Gap
- KHfCuSe3: 1.3 eV
- TlGaSe2: 1.93 eV
- GaTe0.65Se0.35: 1.8 eV
- Cu2ZnSnS1.84Se2.16: 1.27 eV